| Crystal | Band gap (eV) |
|---|---|
| bismuth(III) oxybromide | 2.75 |
| LaPdBi | 0.05 |
| Bi12O15Cl6 | 2.54 |
| bismuthyl fluoride (BiOF) | 3.6 |
| Ge3Bi2Te6 | 0.24 |
| BiOIO3 | 3.2 |